Experimental results

Q: What standard entropy has been measured for KBrO3 (R3m, 298.15 K)?
A: 149 J/(mol K).

Task: give the experimental result for BaHfS3 (Pnma, powder, 298.15 K).
Answer: standard entropy 183 J/(mol K)

Task: give the experimental result for Li13Sn5 (P-3m1, powder, 298 K).
Answer: standard entropy 516 J/(mol K)

Task: give the experimental result for KBr (Fm-3m, 298.15 K).
Answer: standard entropy 96 J/(mol K)

Q: What standard entropy has been measured for LiOH (P4/nmm, 298.15 K)?
A: 43 J/(mol K).

Task: give the experimental result for SiC (P63mc, 6-layer polytype, 298.15 K).
Answer: standard entropy 16 J/(mol K)

Q: What standard entropy has been measured for GeTe (R3m, 298 K)?
A: 91 J/(mol K).

Q: What standard entropy has been measured for Tl(CuSe)2 (I4/mmm, 298 K)?
A: 216 J/(mol K).

Q: What standard entropy has been measured for SiO2 (C2/c, coesite, 298.15 K)?
A: 40 J/(mol K).

Task: give the experimental result for BiSCl (Pnma, 298 K).
Answer: standard entropy 127 J/(mol K)

Q: What standard entropy has been measured for Cr2O3 (R-3c, 298.15 K)?
A: 81 J/(mol K).